Q: What Néel temperature has been measured for EuCrO3 (Pnma, of the Cr moments, by magnetisation and heat capacity, on a polycrystal, for Cr)?
A: 178 K.

Q: What Néel temperature has been measured for InNi2Tm2 (Cmmm, of the Tm moments, by magnetic and heat-capacity measurements, for Tm)?
A: 5 K.

Q: What Néel temperature has been measured for EuPdSb (Pnma)?
A: 18 K.

Q: What Néel temperature has been measured for AlEr (Pbcm, by magnetisation measurements, on a levitation-melted sample)?
A: 13 K.

Task: give the experimental result for Cr2WO6 (P42/mnm, from the specific heat, on a polycrystal).
Answer: Néel temperature 45 K

Task: give the experimental result for GdP (Fm-3m).
Answer: Néel temperature 16 K

Q: What Néel temperature has been measured for PdF2 (Pa-3, roughly, on a precipitate)?
A: 180 K.

Task: give the experimental result for Ce3Al (P21/m).
Answer: Néel temperature 2.6 K

Q: What Néel temperature has been measured for ErFe2Si2 (I4/mmm, roughly, of the Er moments, by magnetic and heat capacity measurements, on a polycrystal, for Er)?
A: 3 K.

Q: What Néel temperature has been measured for Ho2Ni2In (Cmmm, of the Ho moments, from the heat capacity, on a polycrystal, for Ho)?
A: 9 K.

Q: What Néel temperature has been measured for ErSi3Ni (Cmmm, of the Er moments, from the bulk magnetisation, for Er)?
A: 3.5 K.

Q: What Néel temperature has been measured for HoCo2Ge2 (I4/mmm, of the Ho moments, the upper of two close transitions, from the specific heat, on a single crystal, for Ho)?
A: 8.4 K.

Task: give the experimental result for CeTe3 (Cmcm, by heat capacity, on a single crystal).
Answer: Néel temperature 2.8 K

Task: give the experimental result for Cs2Cu3SnF12 (P21/c, by magnetic susceptibility, on a single crystal).
Answer: Néel temperature 20 K

Task: give the experimental result for PrCoAl4 (Pmma, of the Pr moments, from the heat capacity, on a single crystal, for Pr).
Answer: Néel temperature 17 K

Task: give the experimental result for TmMn6Sn6 (P6/mmm, of the Mn moments, from the magnetisation, on a single crystal, for Mn).
Answer: Néel temperature 348 K

Q: What Néel temperature has been measured for Nb2Cu3O8 (P-1, from the magnetic susceptibility, on a single crystal)?
A: 26 K.

Task: give the experimental result for GaGdMg (P-62m).
Answer: Néel temperature 15 K

Task: give the experimental result for EuGa4 (I4/mmm, by magnetic susceptibility, on a single crystal).
Answer: Néel temperature 16 K

Task: give the experimental result for Mn5Si3 (P63/mcm, on a bulk sample).
Answer: Néel temperature 99 K

Task: give the experimental result for SmTiGe (P4/nmm, of the Sm moments, by magnetic susceptibility, for Sm).
Answer: Néel temperature 265 K

Task: give the experimental result for Tb (P63/mmc, into a helix that becomes ferromagnetic below 221 K).
Answer: Néel temperature 229 K

Q: What Néel temperature has been measured for CuF2(H2O)2(C4H4N2) (P21/c, by neutron diffraction, on a deuterated crystal)?
A: 2.5 K.

Q: What Néel temperature has been measured for AuGeNd (P63mc, but 3.4 K by heat capacity, by magnetic susceptibility)?
A: 3.7 K.